[lab-measured] CsGeI3 (R3m, band-edge photoluminescence peak, 20 K): band gap = 1.51 eV
[lab-measured] ZnSe (F-43m, film, zinc blende, UV-VIS-NIR transmittance and reflectance): band gap = 2.73 eV
[lab-measured] Bi0.90Sb0.10 (R-3m, fit to thermopower against temperature): band gap = 0.02 eV
[lab-measured] Zn2SbN3 (P63mc, near-band-edge photoluminescence, 4.25 K): band gap = 1.55 eV
[lab-measured] Ag6PS5Cl (F-43m, powder, UV-vis-NIR diffuse reflectance): band gap = 2.01 eV
[lab-measured] Ne (Fm-3m, exciton series limit in absorption and reflection): band gap = 21.7 eV
[lab-measured] GeSe2 (P21/c, at an unstated temperature): band gap = 2.74 eV
[lab-measured] ZnSiAs2 (I-42d, experimental pseudodirect gap quoted from Landolt-Börnstein): band gap = 1.74 eV
[lab-measured] Mo0.5W0.5S2 (R3m, nanostructure, 1 layer, scanning tunnelling spectroscopy, 295 K): band gap = 2.2 eV
[lab-measured] Ga2Te3 (F-43m, optical absorption edge): band gap = 1.08 eV
[lab-measured] Sn3PO5F (P21/c, powder, diffuse reflectance, 295 K): band gap = 3.62 eV
[lab-measured] V2Cu3O8 (P-1, powder, diffuse reflectance): band gap = 2.18 eV
[lab-measured] NiI2 (R-3m, film, 2 layers, scanning tunnelling spectroscopy, 2 K): band gap = 1.76 eV
[lab-measured] ZnSnAs2 (I-42d): band gap = 0.59 eV
[lab-measured] Cs2AgBiBr6 (I4/m, tetragonal double perovskite, optical absorption, 25 K): band gap = 1.97 eV
[lab-measured] K7NbAs4 (Pmn21): band gap = 1.8 eV